Measured properties

KNO3 (Pnma) by measurement -> elastic constant C23 17 GPa
Al2SiO4.58F1.42H0.58 (Pnma) by measurement -> elastic constant C23 84 GPa
NdGaO3 (Pnma, 77 K) by measurement -> elastic constant C23 132 GPa
Al2Si(O2F)2 (Pnma) by measurement -> elastic constant C23 81 GPa